CsSn0.28Ge0.72Br3 is known to have a gap of about 2.3 eV.

For Ba2SnS3F2, the gap is about 3.21 eV.

The valence and conduction bands of K2Hg3Sn2S8 are separated by about 2.4 eV.

The gap of Na8Sn2(Ge2S6)2 (2.06 eV) is narrower than that of Sn3O4 (2.9 eV).

What is the gap of CaSnO3? It is about 4.4 eV.

Cu3NaSn2O6 is characterized by a gap of 2.2 eV.

For Cs2SnGeBr6, Eg = 1.9 eV.

Cu2NiSnSe4's gap is about 1.1 eV.

SnS1.62Se0.38 is known to have a gap of approximately 1.79 eV.